Eg(NaInS1.5Se0.5) = 2.89 eV. The accepted value for the band gap of BaHf0.365Zr0.635S3 is 1.89 eV. PbSnS2 has a band gap of 1.05 eV. Another example is BaFe2S3, with a band gap of 0.16 eV. Eg(KYGeS4) = 3.15 eV. With a band gap of around 1.05 eV, Ag3CuS2 is a semiconductor. HfS1.66Se0.34 exhibits a band gap of about 1.73 eV. The conduction band of SrZnSnS4 lies about 2.83 eV above its valence band. NiGa2S4 and Ag3PS4 have band gaps of 1.5 and 2.43 eV, respectively.